[experimental] Sn (Fd-3m): elastic constant C12 = 29.3 GPa
[experimental] Ta0.6W0.4 (Im-3m, 298 K): elastic constant C12 = 180.5 GPa
[experimental] GaPO4 (P3121): elastic constant C12 = 21.04 GPa
[experimental] LiCl (Fm-3m, 300 K): elastic constant C12 = 23.1 GPa
[experimental] NaF (Fm-3m, at 300 K, on a single crystal): elastic constant C12 = 24.6 GPa
[experimental] CoSi (P213, 6.5 K): elastic constant C12 = 133.2 GPa
[experimental] ZrO2 (P21/c): elastic constant C12 = 142 GPa
[experimental] Bi12TiO20 (I23, 295 K): elastic constant C12 = 28 GPa
[experimental] CrCoNi (Fm-3m): elastic constant C12 = 156 GPa
[experimental] Ti0.47V0.53 (Im-3m, 298 K): elastic constant C12 = 105.1 GPa
[experimental] Dy (P63/mmc, 295 K): elastic constant C12 = 25.5 GPa
[experimental] CdSe (P63mc, 300 K): elastic constant C12 = 46.09 GPa
[experimental] SrF2 (Fm-3m, 300 K): elastic constant C12 = 42.98 GPa
[experimental] AlPO4 (P3221): elastic constant C12 = 9 GPa
[experimental] TiSe2 (P-3m1): elastic constant C12 = 42 GPa
[experimental] NaF (Fm-3m, 300 K): elastic constant C12 = 24.3 GPa
[experimental] GaSb (F-43m, at 298 K, from ultrasonic wave velocities): elastic constant C12 = 40.3 GPa
[experimental] FeSi (P213, 292.8 K): elastic constant C12 = 112.9 GPa
[experimental] SiO2 (P3221, 296 K): elastic constant C12 = 7.036 GPa
[experimental] K2PtBr6 (Fm-3m): elastic constant C12 = 12 GPa
[experimental] Rh (Fm-3m, 300 K): elastic constant C12 = 193.5 GPa
[experimental] Pt1.06Rh0.94 (Fm-3m): elastic constant C12 = 220.6 GPa
[experimental] LaAg (Pm-3m, 270 K): elastic constant C12 = 43.2 GPa
[experimental] C (P63/mmc, 300 K): elastic constant C12 = 139 GPa